$E_g$(Th3N4) = 1.7 eV. Zn3WN4 is known to have a band gap of 4.0 eV. Nb3Al2N is a metal ($E_g$ = 0 eV). How wide is the band gap in CH4N2O? It's about 6.18 eV. Y2Ta2O5N2 has a band gap of 2.2 eV. BaSi2O2N2 has a band gap of around 6.6 eV. LaN5Si3 is known to have a band gap of approximately 4.5 eV. The conduction band of ZnGa2GeN4 lies approximately 3.02 eV above its valence band. The accepted value for the band gap of ZnGeGaN3 is 3.03 eV. CH6BF4N3 has a band gap of about 6.42 eV.